Os3Th7
Gap: 0 eV

B2Ru3Th
Gap: 0 eV

ThPS
Gap: 0 eV

ThB
Gap: 0 eV